Experimental results

[experimental] ZrH2 (I4/mmm, powder): Decrease of lattice constant c per GPa of hydrostatic pressure (-dc/dP, positive means c shrinks), from a linear fit over about 1 to 34.9 GPa; c = 4.4492 A at ambient pressure. The source heads it 'linear compressibility' in 1/GPa, but it agrees with the source's own equation of state only as a slope in A/GPa: value = 0.0126 A/GPa